NaCu₅S₃ exhibits a bandgap of 0.49 eV. CaCuO₂ is characterized by a bandgap of around 1.5 eV. Au₃Cu is a metallic conductor, and has no bandgap. Cu₃TbS₃ is a semiconductor whose bandgap is 1.62 eV. Cu₄SnS₄ has a bandgap of approximately 0.92 eV. For Cu3NbS3.2Se0.8, the bandgap is 2.43 eV.